Reported measurements

- YbAl3 (Pm-3m, cubic AuCu3-type, 300 K): elastic constant C44 (experimental) 81 GPa
- Ta0.36W0.64 (Im-3m, 298 K): elastic constant C44 (experimental) 106.5 GPa
- Na (Im-3m, 300 K): elastic constant C44 (experimental) 4.31 GPa
- Mg(OH)2 (P-3m1, brucite, trigonal, 300 K): elastic constant C44 (experimental) 21.7 GPa
- SrSO4 (Pnma, 100 K): elastic constant C44 (experimental) 18 GPa
- GaAs (F-43m): elastic constant C44 (experimental) 60 GPa
- MnSi (P213, cubic B20, 34 K): elastic constant C44 (experimental) 126.4 GPa
- TeO2 (P41212, 0 K): elastic constant C44 (experimental) 26.9 GPa